Some typical values of the forbidden gap are 2.72 eV for CsPbBr1.5Cl1.5, 2.86 eV for CsPbBr0.3Cl2.7, 1.88 eV for lead selenohypodiphosphate (Pb₂P₂Se₆), 0 eV for Pd0.5Co0.5, 0.08 eV for GdPdBi, 0.2 eV for palladium(II) selenide, 0 eV for dipalladium silicide, 0 eV for Pd₂ZrAl, 0 eV for U₂Pd₂In and 0 eV for LuPd₃.